The band gap of Pb₉As₄S₁₅ is about 1.6 eV.

Ba2As1.25Bi0.75Se5 is a semiconductor. Its band gap is around 1.37 eV.

K₂SnAs₂S₆ has a wider band gap (1.89 eV) than In3As1.989P1.011 (0.7 eV).